Measured properties

Measurements on MgAl2O4 (Fd-3m, cubic spinel, 300 K) yield an elastic constant C11 of 291 GPa.
By experiment, one obtains for Fe0.412Ni0.588 (Fm-3m) an elastic constant C11 of 224 GPa.
Measurements on Li4Mg (Im-3m, 298 K) yield an elastic constant C11 of 23 GPa.
Measurements on Fe2CoO4 (Fd-3m) yield an elastic constant C11 of 257 GPa.
Measurements on La1.86Sr0.14CuO4 (I4/mmm, tetragonal) yield an elastic constant C11 of 267 GPa.
Measurements on Ti (P6/mmm, 300 K) yield an elastic constant C11 of 179 GPa.
By experiment, one obtains for TiO2 (P42/mnm, 300 K) an elastic constant C11 of 268 GPa.
By experiment, one obtains for GeO2 (P3121) an elastic constant C11 of 64 GPa.
By experiment, one obtains for Ni3Al (Pm-3m, 300 K) an elastic constant C11 of 223 GPa.
Measurements on HgSe (F-43m, 300 K) yield an elastic constant C11 of 60 GPa.
Measurements on RbI (Fm-3m) yield an elastic constant C11 of 26 GPa.
By experiment, one obtains for Bi (R-3m, 290 K) an elastic constant C11 of 63 GPa.
By experiment, one obtains for Ti (P63/mmc, 300 K) an elastic constant C11 of 162 GPa.
By experiment, one obtains for Hf (P63/mmc) an elastic constant C11 of 181 GPa.
By experiment, one obtains for W (Im-3m, 298 K) an elastic constant C11 of 523 GPa.
By experiment, one obtains for AlGa2As3 (F-43m) an elastic constant C11 of 119 GPa.